It takes around 0.5 eV to lift an electron across the band gap of caesium bismuthide.

The band gap in BiCuSeO amounts to 0.8 eV.

Eg(bismuth telluride iodide (BiTeI)) = 0.38 eV.

Cs₃Bi₂I₆Cl₃ is a semiconductor whose band gap is approximately 2.07 eV.

Going from LaPdBi to KPbBiSe₃, the band gap rises from 0.05 eV to 0.58 eV.

Take the band gap of U₃Bi₄Ni₃ to be 0.1 eV.

With a band gap of 1.92 eV, PbBi₂O₆ is a semiconductor.

CsBiGeS₄ is a semiconductor. Its band gap is around 2.28 eV.

The band gap in BiAgOS amounts to about 1.5 eV.